Sr₄V₂(Se₂O₇)₃ has a gap of approximately 2.66 eV.

Manganese selenophosphate (E_g = 2.27 eV) is a semiconductor.